Some typical values of the band gap are 0 eV for Os₂Sc, 0 eV for Co₂Sc, 0 eV for ScNi₂B₂C and 2.1 eV for GdScS₃.